AgBr (Fm-3m, 518 K): Solubility limit of iodine in rock-salt AgBr at 518 K: the fraction x in AgBr1-xIx at the bromide-rich boundary of the AgI-AgBr two-phase region | experimental | value 0.3 mole fraction AgI